Some typical values of the band gap are 3.0 eV for AgI (wurtzite), 2.05 eV for Cs3Bi2I6Br3, 2.59 eV for GeI2 and 2.32 eV for PbI2.